With a forbidden gap of approximately 2.5 eV, CsTl0.84Cl3 is a semiconductor. CsHgBr₃ is a semiconductor whose forbidden gap is 3.0 eV. CsEuCl₃ is a semiconductor with a forbidden gap of about 2.91 eV. Cs₃AuP₂Se₈ is characterized by a forbidden gap of 2.24 eV. CsBiC₄ is a metallic conductor, and has no forbidden gap. CsLaGeS₄ has a wider forbidden gap (3.6 eV) than CsInSe₂ (2.81 eV). For Cs₂Te, the forbidden gap is 3.3 eV. Cs₂LiYBr₆'s forbidden gap is 5.7 eV. CsCuCe₂S₆ is a semiconductor. Its forbidden gap is 2.0 eV.